| Compound | Band gap (eV) |
|---|---|
| HgI | 2.37 |
| Hg7InS6Cl5 | 2.54 |